Some typical values of the forbidden gap are 0.91 eV for SnS0.3Se0.7 and 1.3 eV for Tl3AsSe3.